Laboratory data

Researchers measured TbZnB5O10 (P21/c) and found that its unit cell is 9.00 Å³ per atom. When Ca5Si3 (I4/mcm) is measured, the unit cell is a = 7.649 Å, c = 14.835 Å. When NdP5O14 (P21/c, 300 K) is measured, the unit cell is 12.87 Å³ per atom. Researchers measured Li8CeO6 (R-3) and found that its unit cell is a = 5.643 Å, c = 16.027 Å. Researchers measured Hf2AlC (P63/mmc) and found that its unit cell is a = 3.276 Å, c = 14.363 Å. Researchers measured Sb8Pb7S19 (C2/c) and found that its unit cell is 25.47 Å³ per atom. When Ta(Fe0.7V0.3)2 (P63/mmc, hexagonal C14 Laves phase) is measured, the unit cell is a = 4.893 Å, c = 7.986 Å. Researchers measured C12H20FeKN8O2 (Cc, 298 K) and found that its unit cell is 11.03 Å³ per atom. Researchers measured YbAu4 (I4/m) and found that its unit cell is a = 6.628 Å, c = 4.128 Å, 18.13 Å³ per atom. Researchers measured PuMn2 (Fd-3m) and found that its unit cell is a = 7.29 Å, 16.14 Å³ per atom. When K2Hg3S3O10 (Pnma, 298 K) is measured, the unit cell is a = 7.352 Å, b = 20.734 Å, c = 7.78 Å, 16.47 Å³ per atom. When CeH3CSO7 (P41, 293 K) is measured, the unit cell is a = 6.995 Å, c = 11.774 Å, 11.08 Å³ per atom. Researchers measured Er2TeS2O13 (P-1, 298 K) and found that its unit cell is 14.07 Å³ per atom. When Cs(MnP)2 (I4/mmm, powder, 298 K) is measured, the unit cell is a = 4.095 Å, c = 14.204 Å. When IrGa2.76Zn0.24 (P42/mnm) is measured, the unit cell is a = 6.508 Å, c = 6.564 Å. When C13H11Cl2N2Sb (P21/m, 120 K) is measured, the unit cell is a = 5.443 Å, b = 15.996 Å, c = 7.709 Å.